Values from experiment

Experiments find that FeSn (P6/mmm, film, (0001) face, hexagonal kagome (alternating Fe3Sn and Sn2 layers)) has a work function of 4.1 eV. Experiments find that Er (P63/mmc, polycrystal) has a work function of 3.2 eV. Experiment gives Ag (Fm-3m, surface, (111) face, fcc) a work function of 4.7 eV. Experiments find that GaGeTe (R-3m, nanostructure, 80 nm) has a work function of 4.4 eV. Experiments find that W (Im-3m, surface, (110) face, bcc) has a work function of 5.2 eV. Experiments find that TiC0.96 (Fm-3m, (310) face) has a work function of 3.7 eV. Experiment gives Pd (Fm-3m, (111) face) a work function of 5.7 eV. Experiment gives Th (Fm-3m, film) a work function of 3.5 eV. Experiments find that Ag (Fm-3m, (111) face) has a work function of 4.6 eV. Experiment gives Ba (Im-3m, film) a work function of 2.5 eV. Experiments find that Au (Fm-3m, surface, (111) face, fcc) has a work function of 5.6 eV. Experiments find that Ru (P63/mmc, (0001) face) has a work function of 5.5 eV. Experiment gives CrPS4 (C2/m, (001) face) a work function of 4.9 eV. Experiments find that Na (Im-3m, film, 81.5 nm, 80 K) has a work function of 2.4 eV. Experiment gives K (Im-3m) a work function of 2.3 eV. Experiment gives P0.9958Te0.0042 (Cmce, doped, orthorhombic black phosphorus) a work function of 4.2 eV. Experiment gives Ir (Fm-3m, (110) face) a work function of 5.4 eV. Experiment gives Bi2Te2Se (R-3m, surface, (001) face, tetradymite, 300 K) a work function of 5 eV. Experiments find that P (Cmce, surface, (010) face, black phosphorus, layered, 300 K) has a work function of 4.2 eV.